| Material | Eg (eV) |
|---|---|
| Sn3Sb2 | 0 |
| copper zinc tin selenide | 1.0 |
| CsSnBr2Cl | 2.1 |
| Ga4SnSe7 | 2.55 |
| K2BaSnS4 | 3.09 |
| Cu2BaSnSe3S | 1.55 |
| Au5Sn | 0 |
| SnMo6S8 | 0 |
| ScV6Sn6 | 0 |
| NaSnP | 0.95 |